Measured properties

- RbVOF3 (Pbam, 173 K): unit cell (experimental) a = 8.566 Å, b = 11.533 Å, c = 3.865 Å
- SiO2 (P3221): unit cell (experimental) a = 4.765 Å, c = 5.296 Å, 11.57 Å³ per atom
- KUF6 (C2/m, 100 K): unit cell (experimental) a = 11.441 Å
- NaFe0.5Sn1.5O4 (Pnma, 298 K): unit cell (experimental) a = 9.404 Å, b = 3.114 Å, c = 11.105 Å
- PbSiO3 (P2/c): unit cell (experimental) b = 7.03 Å, c = 13.06 Å
- C16H22Br2I4N2Pb (P21, 100 K): unit cell (experimental) 13.84 Å³ per atom
- FeClO (Pmmn): unit cell (experimental) a = 3.302 Å, b = 3.78 Å, c = 7.917 Å, 16.47 Å³ per atom
- LaHg (Pm-3m): unit cell (experimental) a = 3.837 Å
- Re0.80W0.20B2 (P63/mmc): unit cell (experimental) a = 2.903 Å, c = 7.532 Å
- SrSn2Se4 (Fdd2, 293 K): unit cell (experimental) a = 21.892 Å, b = 21.893 Å, c = 13.547 Å, 28.99 Å³ per atom
- RbFeBr4 (Pnma, powder): unit cell (experimental) a = 11.659 Å, b = 7.495 Å, c = 9.896 Å
- C2H7N6I (Pna21, 200 K): unit cell (experimental) a = 8.91 Å, b = 16.506 Å, c = 5.455 Å, 12.54 Å³ per atom
- La5Bi3Br (P63/mcm): unit cell (experimental) a = 9.742 Å, c = 6.795 Å, 31.03 Å³ per atom
- C10H9N2O2 (P-1, 296 K): unit cell (experimental) 9.52 Å³ per atom
- Ti0.50Fe0.48V0.02 (Pm-3m, B2 (CsCl type)): unit cell (experimental) a = 2.987 Å
- H17C6NF2 (P212121, 293 K): unit cell (experimental) a = 7.726 Å, b = 8.057 Å, c = 14.352 Å, 8.59 Å³ per atom